- Tm5Ni2In4 (Pbam, polycrystal, 295 K): unit cell (measured) a = 7.834 Å
- VO2 (P21/c, 300 K): unit cell (measured) a = 5.759 Å, b = 4.531 Å, c = 5.391 Å
- Ni3TeO6 (R3): unit cell (measured) a = 5.103 Å, c = 13.755 Å, 10.34 Å³ per atom
- Sr2YReO6 (P21/c, powder, 295 K): unit cell (measured) a = 5.789 Å, b = 5.812 Å
- Sr2Cr2AsO3 (P4/nmm, powder, Sr2GaO3CuS-type tetragonal, 300 K): unit cell (measured) a = 3.909 Å, c = 16.048 Å
- CaH12C6O12S2 (P-1, 295 K): unit cell (measured) 10.56 Å³ per atom
- CdIn2S4 (Fd-3m): unit cell (measured) a = 10.797 Å, 22.48 Å³ per atom
- Mg (P63/mmc, 298 K): unit cell (measured) a = 3.209 Å, c = 5.21 Å, 23.24 Å³ per atom
- NaCrO2 (R-3m, powder, O3-type layered, hexagonal setting, 300 K): unit cell (measured) a = 2.972 Å, c = 15.965 Å
- MgNi2Sb (Fm-3m): unit cell (measured) a = 6.05 Å, 13.84 Å³ per atom
- C4H4N6O5 (P21/c): unit cell (measured) a = 5.716 Å
- Ca2NiWO6 (P21/c): unit cell (measured) 11.50 Å³ per atom
- SrVF5 (P21/c): unit cell (measured) 13.46 Å³ per atom
- Zr0.04Mo0.96B2 (P6/mmm): unit cell (measured) a = 3.052 Å
- FeWO4 (P2/c, 300 K): unit cell (measured) a = 4.742 Å, b = 5.716 Å, c = 4.971 Å
- DyNi5Ge3 (Pnma, orthorhombic YNi5Si3-type, Pbnm setting, 100 K): unit cell (measured) a = 6.793 Å, b = 19.074 Å, c = 3.855 Å
- FePd3 (Pm-3m, powder, ordered AuCu3 type, 296 K): unit cell (measured) a = 3.854 Å
- K2BaS12O12 (P2/c): unit cell (measured) 19.64 Å³ per atom
- Ba3GeI2 (Fddd): unit cell (measured) a = 10.064 Å, b = 14.082 Å, c = 29.605 Å, 43.70 Å³ per atom
- Mg2Si (Fm-3m): unit cell (measured) a = 6.338 Å
- Th (Im-3m): unit cell (measured) a = 4.11 Å, 34.71 Å³ per atom
- H4C3NO (P21/c, 293 K): unit cell (measured) 9.31 Å³ per atom
- H16C6NCl (P31c, 120 K): unit cell (measured) a = 8.254 Å, c = 6.996 Å, 8.60 Å³ per atom
- CuH3C5SIN3 (P21/c, 293 K): unit cell (measured) 15.58 Å³ per atom